Measured properties

## Lu3(SiNi3)2 (Im-3m)
Experimental results
unit cell: a = 8.659 Å

## MgEr2Se4 (Fd-3m, powder, normal cubic spinel, 38 K)
Experimental results
unit cell: a = 11.5 Å

## NpRh3 (Pm-3m, powder)
Experimental results
unit cell: a = 4.034 Å

## H2C6BrF3 (Pc, 120 K)
Experimental results
unit cell: 13.12 Å³ per atom

## InBi (P4/nmm)
Experimental results
unit cell: a = 4.991 Å, c = 4.776 Å

## SnO2 (P42/mnm)
Experimental results
unit cell: a = 4.736 Å, c = 3.187 Å, 11.91 Å³ per atom

## ThO2 (Fm-3m)
Experimental results
unit cell: a = 5.592 Å, 14.57 Å³ per atom

## NaFeF4 (P21/c)
Experimental results
unit cell: 12.99 Å³ per atom

## FeBPbO4 (Pnma, 293 K)
Experimental results
unit cell: a = 7.009 Å, b = 5.941 Å, c = 8.334 Å, 12.39 Å³ per atom

## Pr2BiO2 (I4/mmm, powder)
Experimental results
unit cell: c = 13.7 Å

## PrCuBi2 (P4/nmm)
Experimental results
unit cell: a = 4.534 Å, c = 9.77 Å

## BaAg2Sn2 (I4/mmm)
Experimental results
unit cell: a = 4.81 Å, c = 11.35 Å

## LaZnPO (P4/nmm, powder, tetragonal, isostructural with LaFePO, 300 K)
Experimental results
unit cell: a = 4.042 Å, c = 8.906 Å

## FePO4 (Pbca, 295 K)
Experimental results
unit cell: a = 8.675 Å, b = 9.171 Å, c = 9.456 Å, 15.67 Å³ per atom

## Mg0.1Cd0.9CO3 (R-3c)
Experimental results
unit cell: a = 4.895 Å, c = 16.194 Å

## MgCO3 (R-3c)
Experimental results
unit cell: a = 4.632 Å, c = 15.002 Å, 9.29 Å³ per atom